Measured properties

By experiment, one obtains for HoPdBi (F-43m, by heat capacity and magnetic susceptibility, on a single crystal) a Néel temperature of 1.9 K.
By experiment, one obtains for TbSiPt (Pnma) a Néel temperature of 12.5 K.
By experiment, one obtains for Fe2O4Y (R-3m, on cooling, and 18.5 K higher on warming, by magnetisation measurements, on a single crystal) a Néel temperature of 228.5 K.
Measurements on GdCr3(BO3)4 (R32, give or take 0.5, of the Cr moments, from the heat capacity, on a single crystal, for Cr) yield a Néel temperature of 7.15 K.
By experiment, one obtains for CuSiO3 (Pmma, by specific heat and susceptibility, on a powder) a Néel temperature of 7.9 K.
By experiment, one obtains for TbPtIn (P-62m, from the magnetic susceptibility, on a single crystal) a Néel temperature of 46 K.
Measurements on Cu2Si2Tb (I4/mmm, give or take 1, of the Tb moments, by neutron diffraction, on a powder, for Tb) yield a Néel temperature of 11 K.
By experiment, one obtains for YMnO3 (P63cm, from ultrasonic measurements of elastic moduli, on a single crystal) a Néel temperature of 72.4 K.